For CsBiGeS₄, the bandgap is about 2.28 eV. The bandgap of Cs₂SnS₁₄ is around 2.44 eV. CsGaS₃ is a semiconductor. Its bandgap is 2.78 eV. Mn₃As₂H₂₆S₈N₁₀ has a 2.46 eV bandgap. Tungsten disulphide is characterized by a bandgap of 1.35 eV. BaCeCuS₃ is a semiconductor whose bandgap is 1.8 eV.